Experiment gives C10H8I2N2Pd (C2/c, 293 K) a unit cell of a = 17.232 Å, b = 9.827 Å, c = 7.687 Å.
Experiments find that C9H3BCl4F2N2 (P-1, 90 K) has a unit cell of a = 7.629 Å, b = 8.181 Å, c = 11.203 Å.